{"formula": "AlVCo2 (Fm-3m, in a sample with structural defects, from magnetisation against temperature, on an annealed ingot)", "source": "experimental", "Curie temperature [K]": 337}
{"formula": "PuPt2 (Fd-3m, give or take 0.3, by magnetic susceptibility and resistivity)", "source": "experimental", "Curie temperature [K]": 6}
{"formula": "SmNiC2 (Amm2, of the Sm moments, from the electrical resistivity, on a polycrystal, for Sm)", "source": "experimental", "Curie temperature [K]": 17.2}
{"formula": "CdCr2S4 (Fd-3m, from magnetisation and susceptibility, on a single crystal)", "source": "experimental", "Curie temperature [K]": 84.6}